Take the band gap of CsLaGeS₄ to be around 3.6 eV.

E_g(antimony sulfide bromide (SbSBr)) = 2.22 eV.

Consider AsSBr, which has a band gap of approximately 2.5 eV.

The band gap is 1.43 eV in Cu₃Cd₂In₃S₈, against 1.1 eV in bismuth disulfide.

K₂Hg₃Ge₂S₈ has a band gap of 2.7 eV.

The conduction band of calcium indium sulfide (CaIn₂S₄) lies 1.98 eV above its valence band.

LaOBiS₂ (E_g = 1.0 eV) is a semiconductor.

Pb₇S₂Br₁₀ (E_g = 2.0 eV) is a semiconductor.

RuS1.90 has a 1.25 eV band gap.